Nd2O3
Bandgap: 4.6 eV

Ba2YNbO6
Bandgap: 3.8 eV